Reported measurements

Q: What unit cell has been measured for Li4Be3P3ClO12 (P-43n, 298 K)?
A: a = 8.03 Å, 11.2 Å³ per atom.

Q: What unit cell has been measured for Na4TiSe4 (C2/c)?
A: 25.6 Å³ per atom.